Reported measurements

| compound | ordered moment [μB], measured |
|---|---|
| NaCr(SiO3)2 (C2/c, for Cr) | 2.3 |
| Gd2SO2 (P-3m1, powder, for Gd, 1.8 K) | 6.8 |
| K0.8Fe1.6Se2 (I4/m, ThCr2Si2-derived tetragonal, Fe-deficient, for Fe) | 3.3 |
| TmNi2B2C (I4/mmm, for Tm) | 3.8 |
| TmMgSn (I4/mmm, powder, for Tm, 2 K) | 6.7 |
| CeCu2Si0.4Ge1.6 (I4/mmm, for Ce, 1.6 K) | 0.59 |
| Gd2Cu1.9Co0.1In (P4/mbm, for Gd) | 7.1 |
| Sr2CoO2Cu2S2 (Immm, powder, for Co, 5 K) | 3.8 |